How wide is the bandgap in TaCuS₃? It's 1.24 eV. The valence and conduction bands of Cu₂BaSnSeS₃ are separated by around 1.8 eV.